Another example is ZnTe, with a bandgap of 2.26 eV. Take the bandgap of Ba1.25Sr0.75ZnWO6 to be approximately 3.34 eV.